Measured properties

Q: What formation enthalpy has been measured for HfGa3 (I4/mmm, give or take 0.028, by direct synthesis calorimetry)?
A: -169 kJ/mol.

Q: What formation enthalpy has been measured for RbI (Fm-3m, 298 K)?
A: -330 kJ/mol.

Task: give the experimental result for HfNi3 (P63/mmc).
Answer: formation enthalpy -200 kJ/mol

Q: What formation enthalpy has been measured for KI (Fm-3m)?
A: -327.9 kJ/mol.

Q: What formation enthalpy has been measured for CsCl (Pm-3m)?
A: -442.9 kJ/mol.

Q: What formation enthalpy has been measured for UN1.674 (Ia-3, 298.15 K)?
A: -391.4 kJ/mol.

Q: What formation enthalpy has been measured for Na4UO5 (I4/m, 298.15 K)?
A: -2457 kJ/mol.

Task: give the experimental result for AlPt2 (Pmma).
Answer: formation enthalpy -264 kJ/mol